formula & method & ordered moment [μB] \\
\hline
GdNi (Cmcm, roughly, spin and orbital parts together, opposite to the Gd moments, at 25 K, by x-ray magnetic circular dichroism, on a polycrystal, for Ni) & experiment & 0.12 \\
CaMn2Bi2 (P-3m1, at 5 K, by neutron diffraction, on a powder, for Mn) & experiment & 3.85 \\
Sr2CuTeO6 (I4/m, powder, tetragonal double perovskite, for Cu, 1.5 K) & experiment & 0.69 \\
Sm2CuO4 (I4/mmm, roughly, by neutron diffraction, for Sm) & experiment & 0.37 \\